The gap of PtSbS is 0 eV, as it is metallic.

BiPt has a gap of 0 eV. It is a metal.

What is the gap of GaPt? It has none, as it is a metal.

Mn₃Pt has no gap: it is a metal.

GePt is a metal (Eg = 0 eV).

Lithium platinate has a gap of 2.3 eV.